CdMoTeO6
Band gap: 3.59 eV

Cd0.89Mn0.11Te
Band gap: 1.75 eV